Values from experiment

| compound | linear thermal expansion coefficient [10⁻⁶/K], measured |
|---|---|
| InP (F-43m, 288 to 923 K) | 4.75 |
| Cs3Na(MoO4)2 (P-3m1, powder, along c, 298 to 723 K) | 24 |
| FeH2SO5 (C2/c, along c, 293 K) | 33.1 |
| Be (P63/mmc, 293 K) | 11.2 |
| Nd (P63/mmc, along c, 295 K) | 13.5 |
| P (Cmce, powder, A17 orthorhombic, 298 to 750 K) | 8.47 |
| NaH3SO5 (Cc, powder, along a, 278 to 304 K) | 26 |
| NiH2SO5 (C2/c, along a, 293 K) | 27.6 |
| ZrSiO4 (I41/amd, powder, along c, 298 K) | 4.9 |
| EuTe (Fm-3m, 295 K) | 13.6 |
| TiFe2Al (Fm-3m, powder, 300 to 1100 K) | 14.55 |
| CaCO3 (R-3c, along c, 293 to 373 K) | 23.58 |
| BaWO4 (I41/a, along c, 298.15 to 573.15 K) | 23 |
| TiO2 (P42/mnm, powder, rutile, in the basal plane, 300 to 1373 K) | 8.73 |
| NaAlSi2O6 (C2/c, along a, 297 to 1073 K) | 8.5 |
| ZnWO4 (P2/c, powder, along a, 300 K) | 8 |
| Na3H(SO4)2 (P21/c, powder, along a, 298 to 523 K) | 16 |
| CsBr (Pm-3m, 295 K) | 47.4 |
| Zr2Co0.583Ni0.417 (I4/mcm, in the basal plane, 303 to 573 K) | 14 |
| Co0.7Zn0.3O (Fm-3m, 298 K) | 12 |
| Mg (P63/mmc, polycrystal, 298 K) | 24.8 |
| CaCO3 (Pnma, powder, 298 to 750 K) | 23.7 |
| KCl (Fm-3m, 298 to 573 K) | 41.6 |
| BeO (P63mc, powder, in the basal plane, 293 to 793 K) | 8.2 |